Take the band gap of Hf3N4 to be 1.8 eV. Consider CsHfCuSe3, which has a band gap of approximately 1.2 eV. Pd2HfIn is a metal (Eg = 0 eV). Ta0.5Hf0.5N0.5O1.5 has a band gap of 2.27 eV. HfRh3 has a band gap of 0 eV. It is a metal. HfS1.81Te0.19 is characterized by a band gap of around 0.88 eV.